Cu1.95Zn1.1Sn0.96Se4 and Ba0.75Sr1.25ZnWO6 have gaps of 1.01 and 3.58 eV, respectively. Zinc silicate is known to have a gap of about 5.4 eV. The gap in zinc(II) fluoride amounts to approximately 7.0 eV. Na6ZnSe4 (E_g = 3.0 eV) is a semiconductor. SrZnSnSe4 exhibits a gap of approximately 2.14 eV. What is the gap of Cs2ZnSn3Se8? It is about 2.12 eV. The conduction band of zinc tantalate lies 4.36 eV above its valence band. The gap of YbZnSn is 0 eV, as it is metallic. The gap of Ru2UZn20 is 0 eV, as it is metallic.